The bandgap in ZnIn₂S₄ (hexagonal) amounts to about 2.29 eV. The conduction band of CuGaS0.5Se1.5 lies 1.87 eV above its valence band. The bandgap in K₃Sm(AsS₄)₂ amounts to around 2.2 eV. K₂Hg₃Ge₂S₈ is known to have a bandgap of 2.7 eV. The bandgap of Ba₈Sn₄S₁₅ (2.31 eV) is narrower than that of Cu3NbS3.2Se0.8 (2.43 eV). The bandgap is 2.4 eV in CdTm₂S₄, against 2.21 eV in Rb₃Ta₂AsS₁₁. What is the bandgap of SnSe0.67S0.3I0.03? It is 0.97 eV. CdSc₂S₄ has a bandgap of approximately 2.3 eV.